formula & method & unit cell \\
\hline
Ta0.6Ti0.1V0.1Cr0.1Nb0.1Se2 (P-3m1) & experiment & a = 3.493 Å, c = 6.162 Å \\
Ga0.87Ti4S8 (F-43m) & experiment & a = 9.908 Å \\
KB3H8 (P21/m, 221 K) & experiment & 10.01 Å³ per atom \\
ScB2 (P6/mmm) & experiment & a = 3.15 Å, c = 3.52 Å, 10.08 Å³ per atom \\